Reported measurements

In the laboratory, Te (P3221, at 4000 nm, in the basal plane) shows a refractive index of 4.95.

According to lab measurements, CsCuCl3 (P6122, powder, at 589 nm, in the basal plane) has a refractive index of 1.75.